Li3CaMnN3
Forbidden gap: 1.19 eV

K3Li2Nb5O15
Forbidden gap: 3.2 eV

lithium manganese oxide
Forbidden gap: 1.2 eV

Li0.1Zn0.9Ge1.1Ga0.9N3
Forbidden gap: 3.1 eV